Reported measurements

DyInPt (P-62m, with an antiferromagnetic component in the basal plane, by neutron diffraction, on a powder, at low temperature) | measured | magnetic order ferromagnetic
FePt3 (Pm-3m, k = (1/2, 1/2, 0), on a chemically ordered bulk sample, at low temperature) | measured | magnetic order antiferromagnetic
NdSiRu (P4/nmm, of the Nd moments, by neutron diffraction, at low temperature, for Nd) | measured | magnetic order antiferromagnetic
GdNiSi2 (Cmcm, of the Gd moments, by magnetic measurements, on a polycrystal, at low temperature, for Gd) | measured | magnetic order antiferromagnetic
TmMgGaO4 (R-3m, YbMgGaO4-type triangular-lattice, 0.05 K) | measured | magnetic order antiferromagnetic
TmCrO3 (Pnma, of the Cr moments, with Cr in a canted G-type pattern, at 3.5 K, by neutron diffraction, on a powder, for Cr) | measured | magnetic order antiferromagnetic
Ge4U5 (P63/mcm) | measured | magnetic order none
ErSi3Ni (Cmmm, of the Er moments, from the bulk magnetisation, at low temperature, for Er) | measured | magnetic order antiferromagnetic
NpOs2 (Fd-3m, at low temperature) | measured | magnetic order ferromagnetic
CrOCl (P21/m, monoclinic low-temperature phase) | measured | magnetic order antiferromagnetic
Ce2Ga12Pt (P4/nbm, tetragonal, Sm2Ga12Ni-type derivative) | measured | magnetic order antiferromagnetic
GdAg2Si2 (I4/mmm, at 4.5 K, from the magnetisation curve, on a polycrystal) | measured | magnetic order antiferromagnetic
CeCuSn (P63mc, with k = (0.115, 0, 0), at 1.6 K, by neutron diffraction, on a single crystal) | measured | magnetic order antiferromagnetic
NaVGe2O6 (C2/c, down to 2.5 K, by magnetic susceptibility and NMR, on a powder) | measured | magnetic order antiferromagnetic
CoTeMoO6 (P21212, doubling the 8.8 Å axis, at 5 K, by neutron diffraction, on a single crystal) | measured | magnetic order antiferromagnetic
NdMnSi2 (Cmcm, with Mn moments at 45° to those of Nd, at 2 K, by neutron diffraction, on a powder, for Mn) | measured | magnetic order ferromagnetic
ZrAlCo2 (Fm-3m) | measured | magnetic order ferromagnetic
Tl(NiSe)2 (I4/mmm) | measured | magnetic order none
NdS (Fm-3m, in an fcc type II pattern, at 4.2 K, by neutron diffraction) | measured | magnetic order antiferromagnetic
LaMnSi (P4/nmm, in a C-type pattern, at 4.2 K, by nuclear magnetic resonance, on a single crystal) | measured | magnetic order antiferromagnetic
CoO4Sr2 (I4/mmm, on films and polycrystals) | measured | magnetic order ferromagnetic
SmTiO3 (Pnma, orthorhombic perovskite (Pbnm)) | measured | magnetic order antiferromagnetic
LuNi5 (P6/mmm, an enhanced Pauli paramagnet) | measured | magnetic order none
NiI2 (R-3m, rhombohedral CdCl2-type) | measured | magnetic order antiferromagnetic